Experiment gives K2NdP2S7 (P21/c) a unit cell of 25.19 Å³ per atom.
Experiments find that Bi2TeIClO8 (Cc, 293 K) has a unit cell of 16.33 Å³ per atom.
Experiments find that C3H4O2N (P21, 298 K) has a unit cell of 9.58 Å³ per atom.
Experiment gives PrCo2B2C (I4/mmm, tetragonal body-centred borocarbide) a unit cell of a = 3.616 Å, c = 10.351 Å.
Experiments find that Nb0.870B2 (P6/mmm, 295 K) has a unit cell of a = 3.104 Å, c = 3.319 Å.
Experiment gives Cs3AuO (P63/mmc) a unit cell of a = 7.83 Å, c = 7.06 Å, 37.49 Å³ per atom.
Experiment gives SrTiO3 (Pm-3m, ceramic, cubic perovskite, 300 K) a unit cell of a = 3.901 Å.
Experiment gives AlCl3 (C2/m) a unit cell of 22.09 Å³ per atom.
Experiment gives Ba2OI2 (Ibam, 173 K) a unit cell of b = 13.92 Å.
Experiments find that Bi2.92Pb0.02Te1.01Se1.73S0.32 (P-3m1) has a unit cell of a = 4.264 Å, c = 23.25 Å.
Experiments find that Gd3Ag4Sn4 (Immm, powder) has a unit cell of a = 4.565 Å, b = 7.309 Å, c = 15.223 Å.
Experiments find that LaFe2BiO6 (Pnma) has a unit cell of a = 5.596 Å, b = 7.844 Å, c = 5.558 Å.